With a band gap of 2.32 eV, ZnGa6Pb5S15 is a semiconductor. The band gap of RbPb2Nb3O10 is 2.6 eV. The band gap of PbSe0.5Te0.5 (0.3 eV) is narrower than that of Rb4Pb(PSe4)2 (2.22 eV).